Energy gap
- CdTl2SnSe4: 1.39 eV
- Li2SnTeO6: 4.0 eV